Band-gap energy
- GdAlO₃: 7.08 eV
- Al₁₀V: 0 eV
- Al0.8Ga0.2Sb: 1.49 eV
- AlNb₂: 0 eV
- CsAl0.33W1.67O6: 3.5 eV
- FeGa2.724Al0.276: 0.42 eV